Forbidden gap
- PrCrO₃: 3.2 eV
- GdCrO₃: 3.21 eV
- CuCrO₂: 3.2 eV
- Ag₂CrO₄: 1.8 eV